InTl
Energy gap: 0 eV

TlSbP₂Se₆
Energy gap: 1.68 eV

TlMo₆O₁₇
Energy gap: 0 eV

Tl₆SeI₄
Energy gap: 1.86 eV